What is the band gap of BiPdSe? It has none, as it is a metal. Ni3Se4 is a metal (E_g = 0 eV).